What is the band gap of Sr₂NiTeO₆? It is about 3.71 eV.

Consider InOOH, which has a band gap of about 3.7 eV.

For LuRhO₃, $E_g$ = 2.2 eV.

Pr₂TeO₂'s band gap is around 2.6 eV.